Laboratory data

formula, source, Ce3+ Stokes shift [eV]
YPO4 (I41/amd), measured, 0.13